Values from experiment

[experimental] Ir (Fm-3m): Initial rise of the volume per atom of fcc Ir with Re atomic fraction x (positive means expansion): the linear coefficient of the fit V = 14.15 + 0.17 x + 0.82 x^2 cubic angstroms per atom to measured volumes of single-phase fcc Ir(1-x)Re(x) alloys: value = 0.17 A^3 per atom per unit Re atomic fraction